Gap
- Pb0.94Ge0.06Se: 0.28 eV
- Cs2CdGe3S8: 3.38 eV
- CsTaGeS5: 1.99 eV
- Sr0.25Pb1.75GeSe4: 1.45 eV
- chromium germanium carbide: 0 eV
- Sr2MnGe2O7: 3.5 eV
- Ge2Zr: 0 eV
- Ge7Ir3: 0 eV
- GeV4S8 (F-43m): 0.3 eV
- RbBiGeS4: 2.23 eV